IrOsY has a forbidden gap of 0 eV. It is a metal.

The forbidden gap of Os₂Nb is 0 eV, as it is metallic.

Y₃Os₄Ge₁₃ has a forbidden gap of 0 eV. It is a metal.

Ca₂Os₂O₇ is known to have a forbidden gap of 0.24 eV.